The conduction band of Tl₃NbS₄ lies about 2.58 eV above its valence band. What is the band gap of MnGa₂S₄? It is around 3.47 eV. EuCu₂SiS₄ is a semiconductor with a band gap of approximately 2.36 eV. The band gap of Cs₂Ag₂SnS₄ is about 2.72 eV. Cs₂Hg₃S₄ exhibits a band gap of approximately 2.81 eV. The conduction band of CuBiS₂ lies 1.65 eV above its valence band.